For AsI3, E_g = 2.08 eV.

SrCu2As2 is a metal, with no energy gap.